formula	unit cell (measured)
CsGd(MoO4)2 (Pccm)	a = 5.07 Å, c = 8.05 Å